Values from experiment

compound & method & resistivity [μΩ cm] \\
\hline
NdCoAsO (P4/nmm, polycrystal, 300 K) & experiment & 360 \\
Ba2Y(CuO2)4 (Cmmm, along a, 300 K) & experiment & 130 \\